PdTh2 is a metallic conductor, and has no bandgap. It takes around 3.0 eV to lift an electron across the bandgap of ThNF. CuTeCl is a semiconductor whose bandgap is about 1.4 eV. GaSe0.7Te0.3's bandgap is 1.79 eV.